Reported measurements

## GaTe (C2/m)
Measured results
bulk modulus: 36.1 GPa

## Fe0.661Ni0.339 (Fm-3m)
Measured results
bulk modulus: 111 GPa

## NiO (R-3m, powder)
Measured results
bulk modulus: 203 GPa

## KBe2BO3F2 (R32, powder)
Measured results
bulk modulus: 32 GPa

## PrCoO3 (Pnma, 295 K)
Measured results
bulk modulus: 168 GPa

## SrSe (Fm-3m, powder)
Measured results
bulk modulus: 45.2 GPa

## BaSO4 (Pnma, 295 K)
Measured results
bulk modulus: 55 GPa

## BaSO4 (Pnma, powder, barite-type orthorhombic, 300 K)
Measured results
bulk modulus: 58.6 GPa

## Mn3V2O8 (Cmce)
Measured results
bulk modulus: 116 GPa

## Mo5SiB2 (I4/mcm)
Measured results
bulk modulus: 277 GPa

## Pt0.33Rh0.67 (Fm-3m)
Measured results
bulk modulus: 259 GPa

## MnSi (P213)
Measured results
bulk modulus: 164 GPa